Ga0.25Al0.75As
Band gap: 2.0 eV

rhodium diarsenide (RhAs2)
Band gap: 1.15 eV

PrZnAsO
Band gap: 1.9 eV

Ba2As2Se5
Band gap: 1.45 eV